scandium monocarbide (ScC)
Band gap: 0 eV

CoSc
Band gap: 0 eV

Pb0.83Sn0.17Se
Band gap: 0.11 eV

Na0.2K0.8AsSe2
Band gap: 2.07 eV

germanium(II) selenide
Band gap: 1.16 eV

TlGaSn₂Se₆
Band gap: 1.86 eV